For BiI0.3Br0.7, the band gap is approximately 0.2 eV.

Rhodium triiodide (RhI3) is known to have a band gap of approximately 1.2 eV.